The accepted value for the bandgap of Ba3Sc2Cu2S2O5 is about 3.27 eV.

The conduction band of Ba2SnS3F2 lies about 3.21 eV above its valence band.